La₂Co₂Se₂O₃
Energy gap: 1.4 eV

La(OH)SO₄
Energy gap: 5.18 eV

Li₂WO₄
Energy gap: 4.1 eV

KCdCO₃F
Energy gap: 5.11 eV

Cs₂LiVO₄
Energy gap: 3.7 eV

Pb0.67La0.22TiO3
Energy gap: 3.26 eV